The band-gap energy is 0 eV for UPd2Ga, 0 eV for PtGa2, 0 eV for CePd2Ga, 0 eV for Gd4Sb3, 5.7 eV for Gd3Ga5O12 and 2.24 eV for Ba2GdInSe5.